composition, source, value [Nb atoms per Ce3+ ion]
"CeO2 (Fm-3m, polycrystal): Number of Nb dopant atoms per magnetic Ce3+ (4f1) ion created in air-sintered Ce1-xNbxO2, from magnetic measurements. The Ce3+ content rises linearly with Nb at about one Ce3+ for every two Nb, up to the solubility limit x = 0.03", experimental, 2